Going from BaPd(IO₃)₄ to BaCrO₄, the band gap rises from 1.97 eV to 2.63 eV. E_g(BaMgF₄) = 9.5 eV. The conduction band of BaTa₂O₆ lies 4.1 eV above its valence band.